Consider Al0.28In1.72Se3, which has a band gap of about 2.0 eV.

In0.14Ga0.86Sb possesses a band gap of 0.55 eV.

InPd has no band gap: it is a metal.

It takes approximately 0.1 eV to lift an electron across the band gap of InAs0.4Sb0.6.

$E_g$(Cu0.75Ag0.2InTe2) = 0.93 eV.

Na3InP2 has a 1.37 eV band gap.

Y2InSbO7 is a semiconductor with a band gap of about 2.62 eV.

TlInGe2Se6 exhibits a band gap of approximately 2.38 eV.

For Rb2InP2S7, the band gap is around 3.23 eV.

For AgIn5Te8 (alloy), $E_g$ = 0.99 eV.